Measured properties

NaB5H10O13 (C2/c) by measurement -> unit cell 9.88 Å³ per atom
LaB6 (Pm-3m) by measurement -> unit cell a = 4.157 Å, 10.26 Å³ per atom
LuH2SeNO7 (Pbcn, 293 K) by measurement -> unit cell a = 16.151 Å, b = 11.854 Å, c = 6.795 Å, 13.55 Å³ per atom
Cs2AgFeCl6 (Fm-3m, powder, 295 K) by measurement -> unit cell a = 10.27 Å
TbSi2Ni2 (I4/mmm) by measurement -> unit cell a = 3.958 Å, c = 9.54 Å, 14.95 Å³ per atom
Co2TiSn (Fm-3m) by measurement -> unit cell a = 6.076 Å
CuH8C4N2O2F2 (P21/c, 298 K) by measurement -> unit cell 9.85 Å³ per atom
Ca2Os2O7 (Imma, weberite, orthorhombic, 300 K) by measurement -> unit cell a = 7.216 Å, b = 10.139 Å, c = 7.384 Å
NdP3O9 (C2221) by measurement -> unit cell a = 8.533 Å, b = 11.172 Å, c = 7.284 Å, 13.35 Å³ per atom
SrSi2 (P4332) by measurement -> unit cell a = 6.515 Å, 23.04 Å³ per atom
K2SN2O5 (Pnma, 293 K) by measurement -> unit cell a = 9.951 Å, b = 8.072 Å, c = 7.075 Å, 14.21 Å³ per atom
Rb2TeBr6 (Fm-3m) by measurement -> unit cell a = 10.713 Å